Values from experiment

LaPtSi (I41md, polycrystal, McMillan) by measurement -> electron–phonon coupling constant 0.56
Sn0.921In0.079Te (Fm-3m, McMillan) by measurement -> electron–phonon coupling constant 0.5668
Ta2Se (P4/nmm, ceramic, layered tetragonal, tP6, McMillan) by measurement -> electron–phonon coupling constant 0.61
YB2Ru3 (P6/mmm, polycrystal, McMillan) by measurement -> electron–phonon coupling constant 0.35
YOs2 (P63/mmc, hexagonal Laves C14, MgZn2-type, McMillan) by measurement -> electron–phonon coupling constant 0.63
ZrNb3 (Im-3m, tunnelling) by measurement -> electron–phonon coupling constant 1.3
TaSe2 (P63/mmc, McMillan) by measurement -> electron–phonon coupling constant 0.39
Be2W (P63/mmc, polycrystal, McMillan) by measurement -> electron–phonon coupling constant 0.44
Nb6Hf (Im-3m, McMillan) by measurement -> electron–phonon coupling constant 0.89
La3Ni2B2N2.9 (I4/mmm, McMillan) by measurement -> electron–phonon coupling constant 0.89
Al2Mo3C (P4132, polycrystal, McMillan) by measurement -> electron–phonon coupling constant 0.8
Pb2Pd (I4/mcm, McMillan) by measurement -> electron–phonon coupling constant 0.67
TaC (Fm-3m, powder, rock salt, McMillan) by measurement -> electron–phonon coupling constant 0.65
Nb (Im-3m, tunnelling) by measurement -> electron–phonon coupling constant 1.22
VAl10.1 (Fd-3m, cubic Mg3Cr2Al18-type, McMillan) by measurement -> electron–phonon coupling constant 0.42
SrPt4Ge12 (Im-3, polycrystal, McMillan) by measurement -> electron–phonon coupling constant 0.71
ZrRuP (P-62m, McMillan) by measurement -> electron–phonon coupling constant 0.79
V3PN (Cmcm, polycrystal, McMillan) by measurement -> electron–phonon coupling constant 0.55
LaPtSi (I41md, polycrystal, McMillan) by measurement -> electron–phonon coupling constant 0.61
Nb4.77Te4 (I4/m, McMillan) by measurement -> electron–phonon coupling constant 0.44